$E_g$(BiZn₂VO₆) = 2.4 eV. The conduction band of calcium orthovanadate lies 3.55 eV above its valence band. V₃Au is a metallic conductor, and has no band gap. For GaV₄Se₈, the band gap is 0.17 eV.